Table 1. Band-gap energy of some solids
Material	Eg (eV)
krypton (Kr)	11.61
lanthanum aluminum oxide (LaAlO3)	5.6
lanthanum orthovanadate (LaVO4)	3.5
Pb0.67La0.22TiO3	3.26